ZrSiO4 (I41/amd): Slope of the lattice constant a with hydrostatic pressure, da/dP, linear fit over 0-48 kbar at room temperature (negative: a shrinks from 6.6042 Å) by measurement -> value -0.00106 Å/kbar